| Compound | Band gap (eV) |
|---|---|
| Cu2ZnSn0.1Ge0.9S4 | 2.2 |
| Cu2.03Zn1.04Ge0.66Si0.31Se4 | 1.47 |
| CuGa3S5 | 2.4 |
| CuInS0.8Se1.2 | 1.09 |
| CuCrSnSe4 | 0.5 |
| RbTb2CuSe4 | 1.62 |
| CuTeI | 1.4 |
| CuAl0.5Ga0.5Se2 | 2.21 |
| Cu2Lu | 0 |
| Rb1.54Cu0.77Ti7.23O16 | 2.35 |